NpPt3 is a metallic conductor, and has no gap.

UPt2Sn is a metal, with no gap.

LaPt2 is a metallic conductor, and has no gap.

The accepted value for the gap of platinum monosulfide (PtS) is around 0.64 eV.